Experimental results

C20H8NiS12 (P-1) | experimental | unit cell 14.08 Å³ per atom
Bi (R-3m) | experimental | unit cell a = 4.546 Å, c = 11.862 Å, 35.39 Å³ per atom
Mn2P2O7 (C2/m) | experimental | unit cell 11.45 Å³ per atom
HfGeSe (P4/nmm) | experimental | unit cell a = 3.69 Å, c = 8.2 Å